Gap
- Al₄SiC₄: 2.5 eV
- praseodymium monosilicide: 0 eV
- Ba0.42Sr0.58Si2: 1.17 eV
- calcium disilicide (CaSi₂): 0 eV